Values from experiment

## MgSO4(H2O) (C2/c, monoclinic kieserite type (alpha)): monoclinic C2/c alpha to triclinic beta, second order
Experimental results
value: 2.72 GPa

## GeTe (R3m, powder, 295 K): Pressure at which rhombohedral GeTe transforms to the cubic NaCl-type structure on compression at room temperature (methanol-ethanol-water medium), with no observable volume jump
Experimental results
value: 3 GPa

## Ti (P63/mmc, 300 K): Elastic constant C66 of Ti after the change from hcp to the omega phase (P6/mmm), near 300 K; the omega phase's own value, not a difference (hcp Ti: 35.2 GPa)
Experimental results
value: 44.4 GPa

## PdTe2 (P-3m1, powder): Bulk modulus B0 from a Birch-Murnaghan fit to the decrease of the unit-cell volume under hydrostatic pressure up to 8 GPa at room temperature (methanol-ethanol medium, fitted with B0' = 6.7)
Experimental results
value: 62.9 GPa